What is the bandgap of CdS (wurtzite)? It is 2.42 eV. TaPbS2 has a bandgap of 0 eV. It is a metal.